Gap
- Pb₅Sb₄S₁₁: 1.32 eV
- yttrium platinum antimonide: 0.16 eV